Cu₂Tl₂SnS₄ is known to have a bandgap of around 1.4 eV.

E_g(Cu₂CeSe₃) = 0.22 eV.

For EuCu₂SnSe₄, E_g = 1.55 eV.

Cu₂PbSiS₄ is a semiconductor. Its bandgap is 1.69 eV.

CuFe₂Ge₂ is a metal (E_g = 0 eV).

With a bandgap of around 1.44 eV, RbCuZrS₃ is a semiconductor.

For CuInS0.8Se1.2, E_g = 1.09 eV.

The accepted value for the bandgap of CuIn2Se3.5 is 1.22 eV.

Ba3In2O5Cu2S1.5Se0.5 has a wider bandgap (1.65 eV) than CuTeBr (1.4 eV).